CrFeO3 possesses a band gap of about 1.67 eV. Take the band gap of Bi2FeCrO6 to be 1.5 eV.